| Crystal | Band gap (eV) |
|---|---|
| YMn2O5 | 1.21 |
| CuScO2 | 3.5 |
| KTaO3 (perovskite) | 3.57 |
| LaScO3 | 6.0 |